Consider cesium nonachlorodibismuthate (Cs3Bi2Cl9), which has a band gap of 3.28 eV.

Consider BiOIO3, which has a band gap of approximately 3.2 eV.